As measured, EuMgSi (Pnma, by magnetic susceptibility, on a polycrystal) is found to have a Curie-Weiss temperature of 14.5 K. As measured, GdP (Fm-3m) is found to have a Curie-Weiss temperature of 4 K. As measured, EuCuBi (P63/mmc, in the basal plane, from a Curie–Weiss fit, on a single crystal, for Eu) is found to have a Curie-Weiss temperature of -11 K. As measured, Mn2As2O7 (C2/m, by magnetic susceptibility) is found to have a Curie-Weiss temperature of -28 K. Fe3H6KO14S2 (R-3m) was studied experimentally, and its Curie-Weiss temperature equals -828 K. As measured, CeRh2Si2 (I4/mmm, from the magnetic susceptibility, on a polycrystal) is found to have a Curie-Weiss temperature of -61 K. Ca2Mn3O8 (C2/m, by magnetic susceptibility, on a polycrystal) was studied experimentally, and its Curie-Weiss temperature equals -150.5 K. As measured, Sr2NiWO6 (I4/m, fitted from 200 to 300 K, from the magnetic susceptibility, on a polycrystal) is found to have a Curie-Weiss temperature of -92.8 K. As measured, Y2Mn2O7 (Fd-3m, from the magnetic susceptibility) is found to have a Curie-Weiss temperature of 41 K. As measured, KCrO2 (R-3m, from the magnetic susceptibility) is found to have a Curie-Weiss temperature of -220 K. As measured, Ce2PdGa12 (P4/nbm, along c, from the susceptibility above 100 K, on a single crystal) is found to have a Curie-Weiss temperature of 18.2 K. AgF2O6S2 (P21/c) was studied experimentally, and its Curie-Weiss temperature equals 34.1 K.